composition, source, unit cell
"CuC4N10H6Cl (P2/c, 292 K)", experimental, 11.74 Å³ per atom
V3Ge (Pm-3n), experimental, "a = 4.785 Å, 13.69 Å³ per atom"
SrLa(FeO3)2 (R-3c), experimental, "a = 5.515 Å, c = 13.429 Å"
"SnP2H16C6Cl2 (P-1, 100 K)", experimental, 11.05 Å³ per atom
BaV2Ni2O8 (R-3), experimental, "a = 5.037 Å, c = 22.33 Å, 12.58 Å³ per atom"
Yb2Cu2O5 (Pna21), experimental, "a = 10.729 Å, b = 3.436 Å, c = 12.353 Å, 12.65 Å³ per atom"
"NaAlSi (P4/nmm, anti-PbFCl type, tetragonal)", experimental, "a = 4.122 Å, c = 7.363 Å"
Gd4Ti(SeO)4 (C2/m), experimental, b = 3.761 Å